compound, source, unit cell
"FeH18C5N2Cl4O2 (P21, 291 K)", experimental, 10.21 Å³ per atom
"Lu0.6Sc0.4FeO3 (P63cm, hexagonal, polar P6_3cm)", experimental, "a = 5.879 Å, c = 11.695 Å"
"SnSe (Pnma, ceramic, orthorhombic Pnma layered, Pnma setting, 300 K)", experimental, "a = 11.48 Å, b = 4.15 Å, c = 4.43 Å"
"CuSiH8O4F6 (P21/c, 296 K)", experimental, 8.87 Å³ per atom
CsGaSe3 (P21/c), experimental, "a = 7.727 Å, b = 13.014 Å, c = 6.705 Å"
La3Ni2O7 (Cmcm), experimental, "a = 20.518 Å, b = 5.449 Å, c = 5.393 Å, 12.56 Å³ per atom"
KFeCl3 (Pnma), experimental, "a = 8.712 Å, b = 3.845 Å, c = 14.15 Å, 23.70 Å³ per atom"
"C7H8AgN5O3 (P-1, 298 K)", experimental, 10.00 Å³ per atom
"LaMn2Ge1.06Si0.94 (I4/mmm, ThCr2Si2-type tetragonal, 300 K)", experimental, "a = 4.159 Å, c = 10.791 Å"
"TlBiP2S6 (P21, 273 K)", experimental, 23.81 Å³ per atom
"GaP3H12C2N2O11 (Cc, 293 K)", experimental, 9.26 Å³ per atom
"Zn0.999Pd0.001O (P63mc, nanostructure)", experimental, "a = 3.257 Å, c = 5.241 Å"
"C20H30NO3 (P-1, 120 K)", experimental, 8.25 Å³ per atom
"CeAl2 (Fd-3m, powder)", experimental, a = 8.09 Å
"As0.25P0.75 (Cmce, 298 K)", experimental, "a = 3.388 Å, b = 10.566 Å, c = 4.39 Å"
"BaLiSb (P63/mmc, 293 K)", experimental, "a = 4.898 Å, c = 9.014 Å, 31.22 Å³ per atom"
"ErPt (Pnma, polycrystal)", experimental, "a = 6.906 Å, b = 4.451 Å, c = 5.509 Å"
"ZrNiSn (F-43m, powder)", experimental, a = 6.115 Å
Y5Sn3 (P63/mcm), experimental, "a = 8.902 Å, c = 6.536 Å, 28.03 Å³ per atom"
CdBiBrO2 (I4/mmm), experimental, "a = 3.957 Å, c = 12.45 Å"
KAlSiO4 (P63), experimental, "a = 5.163 Å, c = 8.706 Å, 14.35 Å³ per atom"
Ti0.524Cr0.476C (Fm-3m), experimental, a = 4.207 Å
"Cs5AsP4Se12 (P42/m, 100 K)", experimental, "a = 13.826 Å, c = 7.517 Å, 32.66 Å³ per atom"
"TbB2C2 (P4/mbm, polycrystal)", experimental, c = 3.591 Å